Reported measurements

[measured] TaPd2 (Immm): unit cell = a = 2.896 Å, b = 3.79 Å, c = 8.397 Å, 15.36 Å³ per atom
[measured] LaSO (Cmce): unit cell = a = 13.215 Å, b = 5.943 Å, c = 5.938 Å, 19.43 Å³ per atom